Band gap
- LaPt₂Si₂: 0 eV
- LaSi₂: 0 eV
- Mg₂Si: 0.78 eV
- Ce₃Cl(SiS₄)₂: 2.77 eV
- Ba₃SiO: 0.62 eV
- Mg₂SiO₄: 8.7 eV
- K₂SiF₆: 9.6 eV
- Ba₃Zn₆(TeO₆)(Si₂O₇)₂: 4.4 eV
- Zr₅Si₃: 0 eV
- Pd₂Si: 0 eV